What is the gap of SnSe0.87S0.1I0.03? It is around 0.93 eV. The gap in Cs2NaScI6 amounts to about 3.1 eV.